The valence and conduction bands of Al0.44In0.56P are separated by approximately 2.33 eV.

Diindium tritelluride has a band gap of about 1.0 eV.

Ir6In32S21 is characterized by a band gap of approximately 1.48 eV.

The band gap of In3GaAs4 (0.57 eV) is narrower than that of Bi2InNbO7 (2.7 eV).

For In(PO3)3, Eg = 5.6 eV.